| Material | Band-gap energy (eV) |
|---|---|
| MoRe | 0 |
| Re₆Se₈Cl₂ | 1.58 |
| ReSeS | 1.39 |
| Ce₂Re₃Si₅ | 0 |
| ReSi1.75 | 0.15 |
| Re₂₄Ti₅ | 0 |